Values from experiment

composition, source, unit cell
Zn0.96Cu0.03Pb0.01CO3 (R-3c), measured, "a = 4.654 Å, c = 15.055 Å"
"VPbO3 (P4mm, 300 K)", measured, "a = 3.804 Å, c = 4.677 Å, 13.53 Å³ per atom"
"SnH14C4Br4N2 (P21/c, 298 K)", measured, 13.13 Å³ per atom
"H12C5NClO (P21/c, 173 K)", measured, 9.05 Å³ per atom
Na2CrF4 (P21/c), measured, c = 5.665 Å
PrCl3O12 (P63/m), measured, "a = 9.336 Å, c = 5.849 Å, 13.80 Å³ per atom"
"H6C5INO3 (P21/c, 173 K)", measured, 10.86 Å³ per atom
Cs7Au5O2 (Immm), measured, "a = 5.999 Å, b = 9.572 Å, c = 17.261 Å, 35.40 Å³ per atom"
"RbCuZrSe3 (Cmcm, 293 K)", measured, b = 15.147 Å
Fe3.02Ni1.00Co0.06P1.92 (Pnma), measured, "a = 5.792 Å, b = 3.564 Å, c = 6.691 Å"
HgSe0.7S0.3 (F-43m), measured, a = 6.012 Å
"KLiB8O13 (P21/c, 296 K)", measured, 10.27 Å³ per atom
"Ti0.97Zr0.03O2 (C2/m, nanostructure)", measured, "a = 12.255 Å, b = 3.741 Å"
Nd2Ge5Rh3 (C2/c), measured, 18.14 Å³ per atom
LiFeSi2O6 (C2/c), measured, 10.42 Å³ per atom
"Ce0.8Sm0.2O1.9 (Fm-3m, fluorite)", measured, a = 5.435 Å
"C10H6Cl2CuI4N2 (C2/c, 293 K)", measured, "a = 8.767 Å, b = 13.225 Å, c = 14.794 Å"
"La1.2Sr0.6Ba0.2InO4.1 (Pbca, K2NiF4-type layered perovskite, orthorhombic, 298 K)", measured, "b = 5.9 Å, c = 5.842 Å"
BaTiOF4 (Pbcm), measured, "a = 5.172 Å, b = 13.755 Å, c = 5.518 Å, 14.02 Å³ per atom"
Ba2YC2O6F3 (Pbcn), measured, "a = 9.458 Å, b = 6.966 Å, c = 11.787 Å, 13.87 Å³ per atom"
Mn2SiH4O6 (Pca21), measured, "a = 12.672 Å, b = 7.217 Å, c = 5.341 Å, 9.39 Å³ per atom"
"Ba2CuTe0.9W0.1O6 (C2/m, monoclinic hexagonal-perovskite derivative, 300 K)", measured, "a = 10.228 Å, b = 5.722 Å, c = 10.096 Å"
BaTiO3 (R3m), measured, "a = 5.654 Å, c = 6.954 Å, 12.84 Å³ per atom"
Ca5FePb3 (P63/mcm), measured, "a = 9.355 Å, c = 7.009 Å"